It takes 2.43 eV to lift an electron across the forbidden gap of cadmium selenogallate (CdGa2Se4).

The valence and conduction bands of Li2CdGeSe4 are separated by about 2.5 eV.

The forbidden gap of cadmium thiogermanate (2.52 eV) is narrower than that of CsCdAuS2 (3.06 eV).

The accepted value for the forbidden gap of cadmium pyrotantalate (Cd2Ta2O7) is approximately 3.35 eV.

CdGa2S2Se2 is a semiconductor. Its forbidden gap is 2.67 eV.

The conduction band of Ba2CdTeO6 lies approximately 3.3 eV above its valence band.

Ag2CdSiS4 is characterized by a forbidden gap of about 2.56 eV.

With a forbidden gap of 2.48 eV, Cd2NF is a semiconductor.

The forbidden gap of K2Cd3Te4 is 2.26 eV.